TlSbSe2 possesses a band gap of approximately 0.82 eV.

Tl2HgGeSe4 has a wider band gap (1.28 eV) than Tl2InGaTe4 (0.88 eV).

Tl2In2SeS3 exhibits a band gap of 2.19 eV.

TlFeTe2's band gap is approximately 0.42 eV.

CaTl3 is metallic, so its band gap is 0 eV.

AgTlSe2 is a semiconductor with a band gap of around 0.72 eV.

What is the band gap of Zr3Tl? It has none, as it is a metal.

Tl3PS4 possesses a band gap of around 2.2 eV.

TlInSe2 is a semiconductor with a band gap of around 1.21 eV.